Band gap
- K0.5Bi0.5TiO3: 3.01 eV
- CrFeO₃: 1.67 eV
- zinc oxide: 3.35 eV
- Ce₂TeO₂: 2.1 eV
- zinc orthosilicate: 5.4 eV
- NiMoO₄ (C2/m): 2.2 eV